Niobium(V) iodide (NbI5) ($E_g$ = 1.0 eV) is a semiconductor. Consider Cs3Bi2I6Br3, which has a forbidden gap of about 2.05 eV. The forbidden gap in Cu2I2Se6 amounts to around 1.95 eV. With a forbidden gap of about 2.96 eV, Pb0.1Cd0.9I2 is a semiconductor. The forbidden gap is 6.1 eV in rubidium iodide (RbI), against 2.4 eV in tin diiodide (SnI2).